Cu0.2Ag0.8InTe2 has a 0.93 eV band gap.

The band gap is 0.7 eV in dithallium tritelluride, against 0.64 eV in SnSe0.7Te0.3.

Another example is GaSe0.32Te0.68, with a band gap of approximately 1.77 eV.